CsSnCl0.3Br2.7 is characterized by a gap of around 1.87 eV. CsPbBr2.1Cl0.9 has a wider gap (2.47 eV) than cesium antimony iodide (Cs3Sb2I9) (2.04 eV). CsPbBr0.6Cl2.4 ($E_g$ = 2.79 eV) is a semiconductor.